Energy gap
- IrGe: 0 eV
- Cu2.07Zn1.06Ge0.86Si0.10Se4: 1.36 eV
- cobalt orthogermanate: 3.16 eV
- K2FeGe3Se8: 1.95 eV
- hafnium digermanide: 0 eV
- Ge10Rh4Y5: 0 eV